SrNb2V2O11
Band gap: 2.01 eV

Na3C3N3O3
Band gap: 5.06 eV

CdFe2O4
Band gap: 2.3 eV

CdTiO3
Band gap: 2.8 eV

SmOCl
Band gap: 4.74 eV

Mg0.27Zn0.73O
Band gap: 3.92 eV

BaBi2Nb2O9
Band gap: 3.3 eV

NaH3(SeO3)2
Band gap: 4.95 eV

Nd4Se3O4
Band gap: 1.87 eV

Zn0.51Ga0.49N0.49O0.51
Band gap: 2.65 eV